Gold monoselenide is a semiconductor with a band gap of 0.6 eV. The accepted value for the band gap of Rb2Au2I6 is 1.11 eV. Ag3AuTe2 is characterized by a band gap of around 0.58 eV. What is the band gap of AuTl? It has none, as it is a metal. Au2Pb is a metal, with no band gap. What is the band gap of SrAuSi3? It has none, as it is a metal.